Band gap
- CuFeS2: 0.53 eV
- CuAuSe4: 0.52 eV
- Li3CuO3: 0.88 eV
- UCu5: 0 eV